Task: give the experimental result for YMnO3 (P63cm, along c).
Answer: electric polarisation 5.5 μC/cm²

Task: give the experimental result for DyMnO3 (Pnma, along b, induced by a cycloidal spin order below 19 K).
Answer: electric polarisation 0.2 μC/cm²

Q: What electric polarisation has been measured for LiCu2O2 (Pnma, roughly, along c, in the helicoidal magnetic state, below 23 K, by electrical polarisation measurements, on a single crystal)?
A: 0.0004 μC/cm².

Q: What electric polarisation has been measured for KNbO3 (Amm2, along c, by the Camlibel pulse method, on a single-domain crystal)?
A: 41 μC/cm².